Table 8. Bandgap of some solids
Material	E_g (eV)
HfS2	1.96
BaHf0.176Zr0.824S3	1.88